Band gap
- Hg5Tl7: 0 eV
- TlSn2I5: 2.14 eV
- TlTaS3: 0.78 eV
- Tl4SiS4: 2.2 eV
- Tl2SnSe3: 1.3 eV
- Tl2O3: 1.4 eV
- Tl2InGaTe4: 0.88 eV
- TlMg: 0 eV
- TlBr: 2.68 eV
- Tl2SnHgSe4: 1.26 eV